{"formula": "OsI3 (P63/mcm, powder)", "source": "measured", "unit cell": "a = 6.93 Å, c = 6.26 Å"}
{"formula": "In2S3 (I41/amd, powder, 80 K)", "source": "measured", "unit cell": "a = 7.607 Å, c = 32.301 Å"}
{"formula": "C6H15O7N3 (P21, 98 K)", "source": "measured", "unit cell": "8.63 Å³ per atom"}
{"formula": "NdSBr (P21/c)", "source": "measured", "unit cell": "a = 6.94 Å, c = 6.91 Å"}
{"formula": "CdSe (P63mc, powder, wurtzite)", "source": "measured", "unit cell": "a = 4.3 Å, c = 7.011 Å"}
{"formula": "K2PdAs2 (Cmcm)", "source": "measured", "unit cell": "a = 6.536 Å, b = 14.121 Å, c = 6.025 Å"}
{"formula": "RbVF3 (Pm-3m)", "source": "measured", "unit cell": "a = 4.182 Å, 14.63 Å³ per atom"}
{"formula": "LiHCO2 (C2/c, 300 K)", "source": "measured", "unit cell": "12.04 Å³ per atom"}
{"formula": "SrZrO3 (Pnma, powder)", "source": "measured", "unit cell": "a = 5.804 Å, b = 8.213 Å, c = 5.808 Å"}
{"formula": "NH9MoC5O2Cl5 (P21, 100 K)", "source": "measured", "unit cell": "13.18 Å³ per atom"}
{"formula": "Nb5As4Pd4 (I4/m)", "source": "measured", "unit cell": "a = 10.446 Å, c = 3.787 Å, 15.89 Å³ per atom"}
{"formula": "La4Co4Sb (Pbam, orthorhombic La4Co4X type, 295.32 K)", "source": "measured", "unit cell": "a = 22.003 Å, b = 8.278 Å, c = 4.713 Å"}
{"formula": "BP2H8C2NO8 (P-1, 291 K)", "source": "measured", "unit cell": "8.84 Å³ per atom"}
{"formula": "Sr2YTaO6 (P21/c, 293 K)", "source": "measured", "unit cell": "14.04 Å³ per atom"}
{"formula": "BaH2I2O7 (C2/c, 295 K)", "source": "measured", "unit cell": "b = 7.981 Å"}
{"formula": "Cd2PbO4 (Pbam)", "source": "measured", "unit cell": "a = 5.671 Å, b = 9.902 Å"}